Consider Ir6In32S21, which has a bandgap of about 1.48 eV.

CuIn5Te8 exhibits a bandgap of approximately 0.94 eV.

The conduction band of InI3 (P21/c) lies 2.71 eV above its valence band.

The bandgap of InSn is 0 eV, as it is metallic.

How wide is the bandgap in Hg5In2Te8? It's 0.7 eV.

Cu0.55Ag0.4InTe2 is a semiconductor whose bandgap is 0.89 eV.

For CePdIn, the bandgap is zero.

How wide is the bandgap in CuIn3Se5? It's around 1.21 eV.

Ga0.90In0.10Se is a semiconductor. Its bandgap is approximately 1.92 eV.

The accepted value for the bandgap of Cu0.75Ag0.2InTe2 is 0.93 eV.